Values from experiment

[experimental] HfN (Fm-3m, 1873 K): Solubility limit of oxygen on the nitrogen site of rock-salt HfN at 1600 °C, as the largest x in single-phase HfN1-xOx: value = 0.2 fraction of anion sites